Lithium metal (Li) has a bandgap of 0 eV. It is a metal. Another example is lithium tantalate (LiTaO3), with a bandgap of approximately 4.7 eV. Lithium orthothiogermanate (Eg = 4.13 eV) is a wide-gap material. LiCu3TiTe4 is known to have a bandgap of 1.34 eV.